Table 8. Band gap of some solids
Material	E_g (eV)
Sr₂CdTeO₆	3.8
Sr₂PbO₄	1.75
Sr₂TiO₄	3.52
Sr(SbO₃)₂	5.0
SrAl₂O₄	6.5
SrPdGe₃	0